Experimental results

compound, source, value [eV]
"CdS (P63mc, wurtzite): C4", lab-measured, -2.9
"BiClO (P4/nmm, nanostructure): Apparent indirect band gap of BiOCl with oxygen vacancies made by annealing in helium at 250 °C, down from 3.24 eV as prepared (the gap itself, not a shift; EPR shows more vacancies than after a 200 °C anneal, concentration not measured; narrowing attributed to band tailing)", lab-measured, 3